CrO3 and Na2Nb4O11 have energy gaps of 2.0 and 3.6 eV, respectively. Going from Ca2Sb2O2S3 to BiZn2VO6, the energy gap rises from 2.36 eV to 2.4 eV.